The valence and conduction bands of CsZnErTe3 are separated by 2.12 eV.

$E_g$(CsSc(SeO3)2) = 5.2 eV.

How wide is the energy gap in CsB3O5? It's about 7.42 eV.

Cs2Sn2IBr5 is a semiconductor whose energy gap is about 1.71 eV.

The conduction band of CsCu2Br3 lies approximately 3.89 eV above its valence band.

Cs3Sb2Cl9 ($E_g$ = 3.0 eV) is a semiconductor.

Cs3Sb0.96Bi1.04Cl9 has a 2.83 eV energy gap.

Cs2SnCl6 is a wide-gap material with an energy gap of about 3.9 eV.

CsCdAuS2 has a wider energy gap (3.06 eV) than CsTaN2 (2.2 eV).